The band gap of Tl2Pt3 is 0 eV, as it is metallic.

The band gap of Bi2Pt is 0 eV, as it is metallic.

PtTa is a metal (E_g = 0 eV).

UPt2 is a metallic conductor, and has no band gap.

For PtSb2, the band gap is 0.1 eV.

CePt5 is a metallic conductor, and has no band gap.